Table 6. Bandgap of some solids
Material	Eg (eV)
Li₂Cd₃(SeO₃)₄	4.88
BaCdGeSe₄	1.77
cadmium selenogallate	2.43
cadmium thiogallate	3.44